Reported measurements

Zr4Rh2N (Fd-3m, powder) | measured | unit cell a = 12.34 Å
NH4AgMoS4 (I-4, powder) | measured | unit cell a = 7.96 Å
MgCNi3 (Pm-3m, powder, cubic antiperovskite) | measured | unit cell a = 3.806 Å
C10H9 (P-1, 292 K) | measured | unit cell 9.54 Å³ per atom